Table 3. Forbidden gap of some solids
Material	E_g (eV)
Cu₂CdGeS₄	2.05
EuCu₃Fe₄O₁₂	0.12
In2Cu0.9AgTe4	0.89
CuGa0.95In0.05Se2	1.65
Cu0.75Ag0.2InTe2	0.93
CsCuS₆	2.2
CuY	0
Cu0.11Li0.89GaO2	3.0
Cu₂CeSe₃	0.22
BiCuOS0.5Se0.5	0.89